Y2C2Br2
Energy gap: 0 eV

La2C3
Energy gap: 0 eV

Cr2GeC
Energy gap: 0 eV

CaAs3
Energy gap: 0.17 eV

Ca3Cu2O4Cl2
Energy gap: 1.4 eV

CaMg2N2
Energy gap: 3.2 eV